Band gap
- Cs₅Cu₃Cl₆I₂: 3.74 eV
- copper manganese antimonide (MnCuSb): 0 eV
- Cu₂EuGeSe₄: 1.74 eV
- CuIn₅Te₈: 0.94 eV